The band gap of rubidium tetrachloroaurate (RbAuCl4) (2.37 eV) is narrower than that of CsPb2Cl3.57Br1.43 (4.1 eV).